Experiments find that Rb2SnBr6 (Fm-3m, powder) has a unit cell of a = 10.68 Å.

Experiments find that ZnPdF6 (R-3) has a unit cell of a = 4.95 Å, c = 13.69 Å, 12.1 Å³ per atom.

Experiments find that CePdZn (P-62m) has a unit cell of a = 7.4 Å, c = 4.01 Å.

Experiments find that KYS2 (R-3m) has a unit cell of c = 21.88 Å.

Experiments find that LaMnPO (P4/nmm) has a unit cell of a = 4.05 Å, c = 8.83 Å.

Experiment gives SrMgF4 (P21, 150 K) a unit cell of 13.2 Å³ per atom.

Experiment gives UTl2Te2O8 (P-1) a unit cell of 18.1 Å³ per atom.

Experiments find that Si3Ir (P63mc) has a unit cell of a = 4.35 Å, c = 6.62 Å, 13.6 Å³ per atom.

Experiment gives UGe2 (Cmmm) a unit cell of a = 4 Å, b = 15.04 Å, c = 4.09 Å.

Experiments find that CF3SO2N3 (P21/c, 150 K) has a unit cell of a = 5.07 Å, b = 17.01 Å, c = 7 Å.

Experiment gives CrH10S2N4O8 (P-1, 100 K) a unit cell of 8.7 Å³ per atom.

Experiments find that Sr3CuPtO6 (C2/c) has a unit cell of a = 9.31 Å, b = 9.72 Å, c = 6.68 Å.

Experiments find that S (P21/c) has a unit cell of 24.4 Å³ per atom.

Experiment gives Pb5(SI3)2 (C2/m) a unit cell of a = 14.34 Å, b = 4.44 Å, c = 14.55 Å.

Experiments find that PdSe2 (Pbca, orthorhombic puckered pentagonal layered, Pbca setting, 300 K) has a unit cell of a = 5.77 Å, b = 5.91 Å, c = 7.73 Å.

Experiment gives Cr2CuH4O9 (P21/c) a unit cell of 11.3 Å³ per atom.

Experiments find that PH12C4SNO3 (P21/c) has a unit cell of 9.5 Å³ per atom.

Experiments find that YTl3 (Pm-3m) has a unit cell of a = 4.68 Å.

Experiments find that Sn(IO3)4 (P-1, 296 K) has a unit cell of a = 5.06 Å, b = 6.28 Å, c = 8.39 Å.

Experiment gives CsUVO6 (P21/c) a unit cell of 17.4 Å³ per atom.

Experiments find that NbP (I41md) has a unit cell of a = 3.33 Å, c = 11.37 Å.

Experiment gives Gd2Zr2O7 (Fd-3m, nanostructure, 303 K) a unit cell of a = 10.56 Å.

Experiments find that LaTaO4 (P21/c) has a unit cell of 13.6 Å³ per atom.

Experiment gives CsRe6Se8I3 (P21/c) a unit cell of 28.1 Å³ per atom.